Some typical values of the bandgap are 0.13 eV for rhenium disilicide (ReSi2), 2.62 eV for Cu2BaSiSe4, 0 eV for CeNiSi2, 0 eV for SmCo9Si4, 0 eV for Ir2Si2Th and 1.45 eV for silicon monoarsenide.